Al2Mg3 is metallic, so its forbidden gap is 0 eV.

The forbidden gap is 9.5 eV in BaMgF4, against 4.0 eV in BaMg3SiN4.

MgB7 is a semiconductor. Its forbidden gap is 1.9 eV.

How wide is the forbidden gap in MgCu2O3? It's about 1.0 eV.

The forbidden gap in Lu0.5Sc0.5FeO3 amounts to approximately 1.75 eV.